Values from experiment

In the laboratory, CuIr2S4 (Fd-3m, 295 K) shows a unit cell of a = 9.849 Å. According to lab measurements, V3Ir (Pm-3n) has a unit cell of a = 4.788 Å. In the laboratory, ZrMnSi2 (Immm) shows a unit cell of a = 5.167 Å, b = 7.892 Å, c = 17.324 Å, 14.72 Å³ per atom. According to lab measurements, LiCu2O2 (Pnma, orthorhombic, Pnma setting) has a unit cell of c = 12.42 Å. In the laboratory, LiMnAs (P4/nmm) shows a unit cell of a = 4.263 Å, c = 6.179 Å, 18.72 Å³ per atom. In the laboratory, Mg0.90Al0.10B2 (P6/mmm) shows a unit cell of a = 3.072 Å, c = 3.498 Å. According to lab measurements, Yb(FeSb3)4 (Im-3, polycrystal) has a unit cell of a = 9.159 Å. According to lab measurements, KPF6 (Pa-3) has a unit cell of a = 7.71 Å, 14.32 Å³ per atom. According to lab measurements, Nb1.029Ta1.002Ti0.969O0.017 (Im-3m) has a unit cell of a = 3.296 Å. In the laboratory, LiNb3O8 (P21/c, powder) shows a unit cell of a = 7.456 Å. In the laboratory, H7C5O2 (Pbcn, 298 K) shows a unit cell of a = 9.12 Å, b = 9.359 Å, c = 11.817 Å, 9.01 Å³ per atom. According to lab measurements, Ni2.972Ge0.56Al0.468 (Pm-3m) has a unit cell of a = 3.574 Å. According to lab measurements, Ba2V2O7 (P-1, powder) has a unit cell of a = 13.568 Å, b = 7.328 Å, c = 7.33 Å. According to lab measurements, FeSe (P63/mmc) has a unit cell of a = 3.637 Å, c = 5.958 Å, 17.06 Å³ per atom. According to lab measurements, LaAu3F12 (R-3c) has a unit cell of a = 10.562 Å, c = 16.337 Å, 16.44 Å³ per atom. In the laboratory, BaCo2.5Ru3.5O11 (P63/mmc, hexagonal R-type ferrite structure, 300 K) shows a unit cell of a = 5.812 Å, c = 13.441 Å. According to lab measurements, Cs2Pt3S4 (Fmmm) has a unit cell of a = 6.39 Å, b = 10.86 Å, c = 13.6 Å, 26.22 Å³ per atom. In the laboratory, C2H3 (P-1, 226 K) shows a unit cell of 8.29 Å³ per atom. In the laboratory, PbHf0.475Ti0.525Fe0.009O3 (P4mm) shows a unit cell of a = 4.017 Å, c = 4.098 Å. In the laboratory, Ba0.9Sr0.1MnO3 (R-3m, 9R hexagonal perovskite, hexagonal setting, 300 K) shows a unit cell of a = 5.643 Å, c = 20.876 Å. According to lab measurements, Ag3AsSe3 (R3c) has a unit cell of a = 11.299 Å, c = 8.759 Å, 23.06 Å³ per atom. According to lab measurements, C12H30I10N2 (C2/m, 123 K) has a unit cell of a = 16.675 Å, b = 7.736 Å, c = 12.727 Å. In the laboratory, Na2SbAu (Cmcm) shows a unit cell of a = 9.279 Å, b = 7.562 Å, c = 5.841 Å, 25.62 Å³ per atom. According to lab measurements, C4H5O3F3 (C2, 100 K) has a unit cell of 10.18 Å³ per atom.